Consider Sb4Br2O5, which has a forbidden gap of about 3.4 eV. Cu6PS5Br is a semiconductor with a forbidden gap of 2.2 eV.